Reported measurements

compound & method & unit cell \\
\hline
C5H13N3O3 (P-1, 120 K) & experiment & a = 6.439 Å, b = 6.765 Å, c = 10.527 Å \\
Ba2IrO4 (I4/mmm, K2NiF4-type layered perovskite, tetragonal) & experiment & a = 4.03 Å, c = 13.333 Å \\
SbSI (Pnma, nanostructure, 298 K) & experiment & b = 4.14 Å, c = 10.17 Å \\
PbBPO5 (P3121) & experiment & a = 6.91 Å, c = 6.871 Å \\
LuPt3 (Pm-3m, powder) & experiment & a = 4.027 Å \\
LaB6 (Pm-3m, powder, cubic hexaboride, 10 K) & experiment & a = 4.153 Å \\
CeAgGa (Imma) & experiment & a = 4.658 Å, b = 7.443 Å, c = 7.918 Å \\
ReSi (P213) & experiment & a = 4.774 Å \\
TiPO4 (Cmcm) & experiment & a = 5.298 Å, b = 7.911 Å, c = 6.347 Å, 11.09 Å³ per atom \\
Na2Mn2Si2O7 (P21/c) & experiment & 12.86 Å³ per atom \\
H5C5Br2N (Pca21, 293 K) & experiment & a = 14.256 Å, b = 4.606 Å, c = 10.758 Å, 13.59 Å³ per atom \\
C5H4ClCuN (P21/c, 293 K) & experiment & 11.45 Å³ per atom \\